Gap
- V2GeC: 0 eV
- vanadium aluminum carbide: 0 eV
- Al5C3N: 2.2 eV
- lutetium sesquicarbide (Lu2C3): 0 eV
- Na2H3C3N3O4: 5.06 eV
- tetraboron carbide: 2.09 eV